For Ag₂HgSnS₄, Eg = 1.38 eV.

Ca₂Sb₂O₂S₃ is a semiconductor. Its band gap is around 2.36 eV.

The band gap in Pb₉Sb₂₂S₄₂ amounts to 1.48 eV.

Rb₂Gd₄Cu₄S₉ possesses a band gap of 1.94 eV.